Task: give the experimental result for AgC4O2N3H4 (C2/c, 220 K).
Answer: unit cell 10.95 Å³ per atom

Task: give the experimental result for BiIO (P4/nmm, nanostructure).
Answer: unit cell a = 3.994 Å, c = 9.157 Å

Task: give the experimental result for Cs2ZrF6 (P-3m1).
Answer: unit cell a = 6.41 Å, c = 5.01 Å, 19.81 Å³ per atom

Q: What unit cell has been measured for LiCuP3O9 (P212121)?
A: a = 8.197 Å, b = 8.613 Å, c = 8.703 Å, 10.97 Å³ per atom.

Q: What unit cell has been measured for Cs2AsH5O6 (P21/c, 100 K)?
A: 14.18 Å³ per atom.

Task: give the experimental result for CaTiSiO5 (P21/c).
Answer: unit cell 11.43 Å³ per atom

Task: give the experimental result for C30H8F4O4 (P21/c, 298 K).
Answer: unit cell a = 7.334 Å, b = 10.849 Å, c = 24.774 Å

Q: What unit cell has been measured for K3FeO2 (P41212)?
A: a = 6.041 Å, c = 14.068 Å, 21.39 Å³ per atom.

Task: give the experimental result for IrMo (Pmma, polycrystal).
Answer: unit cell a = 4.429 Å, b = 2.752 Å, c = 4.804 Å

Task: give the experimental result for Co3SnInSSe (R-3m, shandite-type, hexagonal setting).
Answer: unit cell a = 5.352 Å, c = 13.635 Å

Q: What unit cell has been measured for BaFe2O4 (Pnma)?
A: a = 10.882 Å, b = 17.347 Å, c = 9.336 Å, 15.73 Å³ per atom.

Task: give the experimental result for Ho2Be2SiO7 (P-421m, powder, 295 K).
Answer: unit cell c = 4.757 Å

Q: What unit cell has been measured for ScTeO3F (Pnna)?
A: a = 5.774 Å.

Q: What unit cell has been measured for MgSn4Ru (I4/mcm)?
A: a = 6.747 Å, c = 11.181 Å.

Q: What unit cell has been measured for NdCuO2 (R-3m, powder)?
A: a = 3.712 Å, c = 17.085 Å.

Q: What unit cell has been measured for C10H14MgN4O8 (P-1, 293 K)?
A: 9.69 Å³ per atom.

Q: What unit cell has been measured for NaSr2LaTi4O12 (I4/mcm)?
A: a = 5.502 Å, c = 7.798 Å.

Q: What unit cell has been measured for U2Pd2Sn (P4/mbm)?
A: a = 7.603 Å.

Task: give the experimental result for LiMoPO6 (Pbcn, 293 K).
Answer: unit cell a = 12.114 Å, b = 8.925 Å, c = 8.739 Å, 13.12 Å³ per atom

Q: What unit cell has been measured for NbP (I41md)?
A: a = 3.332 Å.

Q: What unit cell has been measured for C24H16S3 (P21, 296 K)?
A: 11.22 Å³ per atom.

Task: give the experimental result for PNO (P3221).
Answer: unit cell a = 4.757 Å, c = 5.246 Å

Task: give the experimental result for LaPdSn (Pnma).
Answer: unit cell a = 7.638 Å, b = 4.735 Å, c = 7.994 Å

Q: What unit cell has been measured for Co0.9Zn0.1Fe2O4 (Fd-3m)?
A: a = 8.398 Å.

Task: give the experimental result for Cu2H4C5SBrN (Pc, 298 K).
Answer: unit cell 13.11 Å³ per atom

Task: give the experimental result for MgB1.7C0.3 (P6/mmm).
Answer: unit cell a = 3.032 Å, c = 3.521 Å

Q: What unit cell has been measured for Ca2HN (Fd-3m, 293 K)?
A: a = 10.138 Å, 16.28 Å³ per atom.

Q: What unit cell has been measured for K3BiSe3 (P213, 100 K)?
A: a = 9.719 Å, 32.79 Å³ per atom.

Q: What unit cell has been measured for Ti9Fe2B8Ru18 (P4/mbm, 293 K)?
A: a = 17.525 Å, c = 2.968 Å, 12.32 Å³ per atom.

Q: What unit cell has been measured for Ca3CoIrO6 (R-3c, powder, 300 K)?
A: a = 9.214 Å, c = 10.9 Å.

Task: give the experimental result for MnV2O4 (Fd-3m).
Answer: unit cell a = 8.52 Å, 11.04 Å³ per atom

Task: give the experimental result for KLaFeC6N6 (P-31c, 150 K).
Answer: unit cell a = 7.185 Å, c = 12.238 Å, 18.24 Å³ per atom